BaFeO3 (Pm-3m): Approximate moment per Fe in the field-induced ferromagnetic state of cubic Sr1-xBaxFeO3, given as one value for the whole series from BaFeO3 to SrFeO3 (replacing Ba by Sr leaves it about unchanged) | measured | value 3.5 muB/Fe